Reported measurements

LiCoPO4 (Pnma, powder, olivine, Pnma setting) was studied experimentally, and its unit cell equals a = 10.207 Å, b = 5.923 Å, c = 4.702 Å.
As measured, BaZr2F10 (C2/c) is found to have a unit cell of 14.96 Å³ per atom.
TlF (Pbcm) was studied experimentally, and its unit cell equals a = 6.096 Å, b = 5.489 Å, c = 5.183 Å, 21.68 Å³ per atom.
As measured, ZrH12C3N2F6 (P21/c, 298 K) is found to have a unit cell of 9.15 Å³ per atom.
As measured, FeH12C2N2Cl4 (Pccn, 273 K) is found to have a unit cell of a = 7.204 Å, b = 7.204 Å, c = 19.126 Å, 11.82 Å³ per atom.
Zr3Pd4P3 (Pnma) was studied experimentally, and its unit cell equals c = 9.979 Å.
Nb2SB0.8C0.2 (P63/mmc, 293 K) was studied experimentally, and its unit cell equals a = 3.32 Å, c = 11.54 Å.
UNiSb2 (P4/nmm) was studied experimentally, and its unit cell equals a = 4.322 Å, c = 9.081 Å.
CeCuGe (P63/mmc, polycrystal) was studied experimentally, and its unit cell equals a = 4.299 Å, c = 7.952 Å.
FeSb3 (Im-3, film, 10 K) was studied experimentally, and its unit cell equals a = 9.212 Å.
Pr4Se3O4 (Amm2) was studied experimentally, and its unit cell equals b = 4.028 Å.
As measured, C4H16N2PdBr4 (C2/c, monoclinic low-temperature phase, 150 K) is found to have a unit cell of a = 18.182 Å, b = 7.274 Å, c = 9.848 Å.
As measured, Cu2ZnSnSe4 (I-4) is found to have a unit cell of a = 5.68 Å, c = 11.36 Å.
AlAsO4 (P3121, low-quartz type, 300 K) was studied experimentally, and its unit cell equals a = 5.028 Å, c = 11.228 Å.
CuH18C4N10Cl2O2 (P-1) was studied experimentally, and its unit cell equals 9.74 Å³ per atom.
As measured, CaUMo4O16 (P2/c) is found to have a unit cell of 14.25 Å³ per atom.